It takes around 1.85 eV to lift an electron across the energy gap of KHgSbSe3.

For K2Fe4O7, the energy gap is around 1.44 eV.

K4Hf3Se14 is a semiconductor. Its energy gap is 2.02 eV.

The energy gap of KOs2O6 is 0 eV, as it is metallic.

KSrCO3F is an insulator with an energy gap of 6.36 eV.

Take the energy gap of K2SnAs2S6 to be about 1.89 eV.

KYGeS4 is known to have an energy gap of 3.15 eV.

The valence and conduction bands of muriate of potash are separated by about 8.5 eV.

What is the energy gap of potassium lead chloride? It is around 4.79 eV.

KGaGeSe4 is known to have an energy gap of around 2.32 eV.